CePt₂Si₂
Band gap: 0 eV

CeSb₂
Band gap: 0 eV

CsCe₂CuSe₄
Band gap: 1.55 eV

Ce₂S₃
Band gap: 2.0 eV

CePt₂Sn₂
Band gap: 0 eV

Ce₃Br(SiS₄)₂
Band gap: 2.82 eV

CeOs₄P₁₂
Band gap: 0.3 eV

CeIn₂Ni₉
Band gap: 0 eV

Sr₂CeIrO₆
Band gap: 0.3 eV

CeC₂
Band gap: 0 eV